Rb3Bi2Br9 is characterized by a band gap of 2.62 eV. With a band gap of approximately 2.53 eV, CsPbBr1.8Cl1.2 is a semiconductor. With a band gap of 4.5 eV, CdBr2 is a wide-gap material. BiBr is a narrow-gap material whose band gap is 0.22 eV. The accepted value for the band gap of CrBr3 is about 1.48 eV. The valence and conduction bands of BiSBr are separated by 1.88 eV.